Laboratory data

Researchers measured Mo5SiB2 (I4/mcm) and found that its elastic constant C66 is 143 GPa.
When SiO2 (P41212) is measured, the elastic constant C66 is 25.7 GPa.
Researchers measured NiF2 (P42/mnm, 300 K) and found that its elastic constant C66 is 99.4 GPa.
When ZrSiO4 (I41/amd, zircon, 293 K) is measured, the elastic constant C66 is 48.92 GPa.
Researchers measured LiNbO3 (R3c, on a single crystal) and found that its elastic constant C66 is 72.1 GPa.
When ZrSiO4 (I41/amd) is measured, the elastic constant C66 is 48.5 GPa.
Researchers measured SnO2 (P42/mnm) and found that its elastic constant C66 is 207.4 GPa.
Researchers measured In4Se3 (Pnnm) and found that its elastic constant C66 is 19 GPa.
When ReB2 (P63/mmc, hexagonal ReB2 type, 295 K) is measured, the elastic constant C66 is 241 GPa.
When CrB2 (P6/mmm, 300 K) is measured, the elastic constant C66 is 233.2 GPa.
When TiSi2 (Fddd) is measured, the elastic constant C66 is 117.5 GPa.
Researchers measured Zn (P63/mmc, 295 K) and found that its elastic constant C66 is 63.6 GPa.
Researchers measured Ca(HO)2 (P-3m1) and found that its elastic constant C66 is 35 GPa.
When BaIF (P4/nmm) is measured, the elastic constant C66 is 24.3 GPa.
When BeAl2O4 (Pnma) is measured, the elastic constant C66 is 144.4 GPa.
When CaWO4 (I41/a, 4.2 K) is measured, the elastic constant C66 is 47.7 GPa.
When Ga2O3 (C2/m) is measured, the elastic constant C66 is 101.7 GPa.
When MnF2 (P42/mnm, 295 K) is measured, the elastic constant C66 is 69.7 GPa.
When CH4N2O (P-421m, 293 K) is measured, the elastic constant C66 is 10.6 GPa.
When SiO2 (P3221, 296 K) is measured, the elastic constant C66 is 39.88 GPa.
When Mn2SiO4 (Pnma, 295 K) is measured, the elastic constant C66 is 45.1 GPa.
Researchers measured GaN (P63mc, doped, wurtzite, 300 K) and found that its elastic constant C66 is 114.1 GPa.